OsSiZr is a metal, with no bandgap.

ScRuSi is a metal (E_g = 0 eV).

For OsSi, the bandgap is 0.34 eV.

Li₂In₂SiSe₆ is known to have a bandgap of 2.54 eV.

Sc₅Si₃ is a metal (E_g = 0 eV).

The bandgap in Ba₄SiSb₂Se₁₁ amounts to 1.43 eV.

The bandgap is 3.0 eV in SiC (α), against 2.08 eV in Ag₂SrSiS₄.

The bandgap in RuSi amounts to 0.26 eV.

B₆Si has a bandgap of 0.5 eV.